Consider BaMnSnS₄, which has a band gap of around 1.9 eV. MnB is metallic, so its band gap is 0 eV. Zn0.88Mn0.12Te is a semiconductor. Its band gap is 2.32 eV. Zn0.9Mn0.1Ga2Se4 is a semiconductor with a band gap of 2.34 eV. MnS₂ is a semiconductor whose band gap is around 2.0 eV. Eg(MnZnTe₂) = 2.0 eV. The valence and conduction bands of Cu2.05Mn0.98Sn0.99Se4 are separated by 1.21 eV. MnGa₂S₄ is known to have a band gap of about 3.47 eV. For Eu₂MnGe₂S₆O, Eg = 2.34 eV. MnP₄ (C2/c) is known to have a band gap of 0.28 eV.